| Crystal | E_g (eV) |
|---|---|
| Zn0.9Mn0.1Ga2Se4 | 2.34 |
| CsZnDyTe3 | 2.12 |
| Zn2SiO4 | 5.4 |
| Zn2TiO4 | 3.44 |